- K2NaV5H10O19 (P-1, 293 K): unit cell (experimental) 11.23 Å³ per atom
- Na2H20CO13 (Cc): unit cell (experimental) 8.81 Å³ per atom
- Rb2PbO3 (Cmc21): unit cell (experimental) a = 10.838 Å, b = 7.494 Å, c = 6.011 Å, 20.34 Å³ per atom
- TcH4NO4 (I41/a): unit cell (experimental) a = 5.775 Å, c = 13.252 Å, 11.05 Å³ per atom
- SnPt (P63/mmc): unit cell (experimental) a = 4.101 Å, c = 5.441 Å, 19.81 Å³ per atom
- ZrAl3 (I4/mmm): unit cell (experimental) a = 3.999 Å, c = 17.283 Å, 17.28 Å³ per atom
- Sr4CN4 (Pnma, 150 K): unit cell (experimental) a = 12.293 Å, b = 3.826 Å, c = 14.329 Å, 18.72 Å³ per atom
- RbNbGe3O9 (P-6c2): unit cell (experimental) a = 7.038 Å, c = 10.132 Å, 15.52 Å³ per atom
- Ca2BN2Cl (Pnma): unit cell (experimental) a = 11.657 Å, b = 3.891 Å, c = 8.965 Å
- GdNi2 (Fd-3m): unit cell (experimental) a = 7.206 Å
- Lu(Fe2Ge)2 (P42/mnm, polycrystal, 60 K): unit cell (experimental) a = 7.199 Å, c = 3.866 Å
- SiO2 (P3121): unit cell (experimental) a = 4.914 Å, c = 5.406 Å, 12.56 Å³ per atom
- BaPd3P (I41md, powder, 293 K): unit cell (experimental) a = 8.93 Å, c = 19.565 Å
- CsGaSe3 (P21/c, powder, 293 K): unit cell (experimental) b = 12.989 Å
- BaY2Te4 (Pnma): unit cell (experimental) a = 13.646 Å, b = 4.443 Å, c = 16.141 Å, 34.95 Å³ per atom
- SrFe4Sb12 (Im-3, powder): unit cell (experimental) a = 9.181 Å
- Eu2Cu6P5 (I4/mmm, 293 K): unit cell (experimental) a = 4.074 Å, c = 24.613 Å, 15.72 Å³ per atom
- Ba3YbB3O9 (P63cm): unit cell (experimental) a = 9.383 Å, c = 17.441 Å, 13.85 Å³ per atom
- HfNbZr (Im-3m): unit cell (experimental) a = 3.49 Å
- GaMo4Se8 (R3m, 35 K): unit cell (experimental) a = 7.221 Å, c = 17.441 Å, 20.19 Å³ per atom
- YMnO3 (P63cm, powder, hexagonal, 6 K): unit cell (experimental) a = 6.121 Å, c = 11.4 Å
- MnTe (P63/mmc, polycrystal, 290 K): unit cell (experimental) a = 4.138 Å, c = 6.705 Å
- Ti0.61Mg0.39N (Fm-3m, film): unit cell (experimental) a = 4.25 Å
- USO (P4/nmm, 100 K): unit cell (experimental) a = 3.836 Å, c = 6.698 Å, 16.43 Å³ per atom
- LaY3Ni14 (P63/mmc): unit cell (experimental) a = 4.99 Å, c = 24.275 Å
- MoS2 (P63/mmc, powder): unit cell (experimental) a = 3.162 Å
- V4Zn5 (I4/mmm): unit cell (experimental) a = 8.91 Å, c = 3.224 Å, 14.22 Å³ per atom
- C16H24Cl2N2O4 (P-1): unit cell (experimental) a = 5.124 Å, b = 8.706 Å, c = 10.451 Å
- CsSO3 (P63mc): unit cell (experimental) a = 6.357 Å, c = 11.539 Å, 20.19 Å³ per atom
- K2SbPO6 (Pnma): unit cell (experimental) a = 9.429 Å, b = 5.891 Å, c = 11.03 Å, 15.32 Å³ per atom
- C6H7ON3 (P212121, 298 K): unit cell (experimental) a = 3.873 Å, b = 10.481 Å, c = 15.855 Å, 9.46 Å³ per atom
- CaMg(CO3)2 (R-3, polycrystal): unit cell (experimental) a = 4.814 Å, c = 16.033 Å